| Compound | Energy gap (eV) |
|---|---|
| Zn5In2S8 | 2.84 |
| Tm2S3 | 2.43 |
| CuGa0.95In0.05S2 | 2.41 |
| CdGa2S4 | 3.44 |
| Ge2SeS | 1.28 |
| Gd2S3 | 2.55 |